| Compound | $E_g$ (eV) |
|---|---|
| Th₃As₄ | 0.43 |
| Ca₄Al₂O₆Fe₂As₂ | 0 |
| YbNi₄As₂ | 0 |
| InAs | 0.36 |
| In3As1.989P1.011 | 0.7 |
| Fe₂As | 0 |
| CoAs₂ | 0.35 |
| Mg₃As₂ | 2.6 |
| As₄S₄ | 2.5 |
| Rb₃Ta₂AsS₁₁ | 2.21 |